Copper(I) chloride possesses a band gap of about 3.4 eV. It takes approximately 2.23 eV to lift an electron across the band gap of LiCu3TiS4. The accepted value for the band gap of cesium copper tribromide (CsCuBr3) is approximately 1.8 eV. Cu3Au has no band gap: it is a metal. Cu(OH)Cl has a band gap of 2.4 eV. Copper divanadate (Cu2V2O7) possesses a band gap of 2.2 eV.